The valence and conduction bands of HfS0.8Se1.2 are separated by 1.54 eV. BaHf0.45Zr0.55S3 is a semiconductor. Its band gap is 1.88 eV. Hf5Ge3 is a metal, with no band gap. BaHf0.057Zr0.943S3 is a semiconductor with a band gap of approximately 1.87 eV. Consider Ba2Hf0.96Zr1.04S6, which has a band gap of approximately 1.92 eV. Consider hafnium(IV) nitride, which has a band gap of approximately 1.8 eV. The band gap of Li2HfTeO6 is 3.98 eV. For Hf5Re24, the band gap is zero. Strontium hafnium oxide (SrHfO3) is an insulator with a band gap of 6.1 eV. CsHfCuS3 exhibits a band gap of about 1.7 eV.